For Gd2SiO5, E_g = 5.95 eV. For SrSi6N8, the forbidden gap is around 3.6 eV.